Measurements on V3Si (Pm-3n) yield a transverse speed of sound of 3.819 km/s.
By experiment, one obtains for AgTl2I3 (R-3, polycrystal, 96% dense, 300 K) a transverse speed of sound of 1.138 km/s.